Cs3AuP2Se8's band gap is approximately 2.24 eV.

CdAg2(PS3)2 (Eg = 2.49 eV) is a semiconductor.

CdGeP2 is characterized by a band gap of approximately 1.8 eV.

For Ag7PbP3S12, the band gap is approximately 2.09 eV.

With a band gap of 0.73 eV, LaCd3P3 is a semiconductor.

The valence and conduction bands of Mg3P2 are separated by about 1.6 eV.